SiMo3 is a metal (Eg = 0 eV). Consider Ag2PbSiS4, which has a forbidden gap of 1.87 eV. CoNb4Si is metallic, so its forbidden gap is 0 eV. For Na2SrSiS4, the forbidden gap is approximately 3.87 eV. SrAlSi is a metallic conductor, and has no forbidden gap. Eg(Ir3Si5) = 1.2 eV. The valence and conduction bands of Y2SiO5 are separated by 6.69 eV. ZnCe6Si2S14's forbidden gap is 1.8 eV. The valence and conduction bands of IrSi3As3 are separated by around 1.2 eV. Mn3Si is a metal (Eg = 0 eV).